| Crystal | Bandgap (eV) |
|---|---|
| Ag2Nb4O11 | 3.1 |
| NbB | 0 |
| Nb2SnO6 | 2.3 |
| Nb6C5 | 0 |
| GaNb4S8 | 0.13 |
| OsNb | 0 |